| Compound | E_g (eV) |
|---|---|
| Ga2Sn2S5 | 2.14 |
| Tl2In2SeS3 | 2.19 |
| CuLaPbS3 | 1.5 |
| SnBi2S4 | 0.54 |
| K2CdSnS4 | 2.2 |
| CuHgSCl | 1.52 |